Ba₅In₄Te₄S₇ possesses a band gap of approximately 2.13 eV.

GaS0.37Se0.63 exhibits a band gap of around 2.24 eV.

HfS0.8Se1.2 is a semiconductor whose band gap is about 1.54 eV.

How wide is the band gap in BaSn₂S₅? It's approximately 2.35 eV.

Take the band gap of CsCuZrS₃ to be 1.42 eV.

The band gap of BeS is 5.5 eV.